SiHO0.14
Energy gap: 2.47 eV

HoFe0.5Cr0.5O3
Energy gap: 1.94 eV